For Cu2Tl2SnS4, the gap is about 1.4 eV. Cu2ZnSn0.5Si0.5S4 is known to have a gap of approximately 1.7 eV.